Some typical values of the energy gap are 2.48 eV for Zn0.05Cd0.95S, 1.05 eV for Cd4HgTe5, 3.2 eV for Cs4Cd(BiCl6)2, 3.0 eV for CdSnO3, 1.98 eV for Ca2CdP2 and 1.51 eV for Cd0.9766Zn0.0234Te.